Pr0.5Sr0.5MnO3
Bandgap: 0.3 eV

MnSiN2
Bandgap: 3.5 eV

Yb(MnSb)2
Bandgap: 0.4 eV

Mn(SbO2)2
Bandgap: 2.65 eV